Experimental results

Task: give the experimental result for Mg0.5Cu0.5Ti2O5 (Cmcm).
Answer: unit cell a = 3.75 Å, b = 9.76 Å, c = 9.98 Å